Nb5GaSn2 has a gap of 0 eV. It is a metal. What is the gap of La3Ga5.5Nb0.5O14? It is approximately 3.95 eV. In0.4Ga1.6HgSe4 has a 1.99 eV gap. Ga0.5In0.5As's gap is about 0.72 eV.